Going from CuTlTe₂ to Tl₂TeI₆, the bandgap rises from 0.9 eV to 1.47 eV.